For Cu3SbSe4, Eg = 0.31 eV.

It takes 3.54 eV to lift an electron across the band gap of Sb2PbO6.

Ce3Sb4Au3 is characterized by a band gap of approximately 0.07 eV.

Eg(Pb10Ag3Sb11S28) = 1.39 eV.